Measured properties

Researchers measured KF (Fm-3m, 300 K) and found that its elastic constant C11 is 64.9 GPa.
Researchers measured K2SeBr6 (Fm-3m) and found that its elastic constant C11 is 23.2 GPa.
Researchers measured Li (Im-3m, 298 K) and found that its elastic constant C11 is 13.3 GPa.
Researchers measured Nb0.63Mo0.37 (Im-3m, 298 K) and found that its elastic constant C11 is 313.2 GPa.
When CaF2 (Fm-3m, 300 K) is measured, the elastic constant C11 is 165.1 GPa.
Researchers measured MnF2 (P42/mnm, 295 K) and found that its elastic constant C11 is 101.9 GPa.
When ZnAg (Pm-3m) is measured, the elastic constant C11 is 101.9 GPa.
Researchers measured EuS (Fm-3m) and found that its elastic constant C11 is 130 GPa.
Researchers measured GaAsO4 (P3121) and found that its elastic constant C11 is 59.32 GPa.
When NaBrO3 (P213, 298 K) is measured, the elastic constant C11 is 55.78 GPa.
Researchers measured Tm (P63/mmc) and found that its elastic constant C11 is 92.5 GPa.
Researchers measured Al4GaAs5 (F-43m) and found that its elastic constant C11 is 118.9 GPa.
Researchers measured SmScO3 (Pnma) and found that its elastic constant C11 is 302.1 GPa.
When Fe0.71Ni0.29 (Fm-3m) is measured, the elastic constant C11 is 152.6 GPa.
When InP (F-43m) is measured, the elastic constant C11 is 101.1 GPa.
Researchers measured NaClO3 (P213, 298 K) and found that its elastic constant C11 is 48.97 GPa.